The bandgap is 1.4 eV for CsSnI2Br, 0.37 eV for triniobium octabromide (Nb3Br8), 4.39 eV for cuprous aluminum tetrabromide (CuAlBr4), 0.22 eV for bismuth(I) bromide (BiBr), 3.28 eV for Zn2NBr and 2.49 eV for Cs3Bi1.34Sb0.66Br9.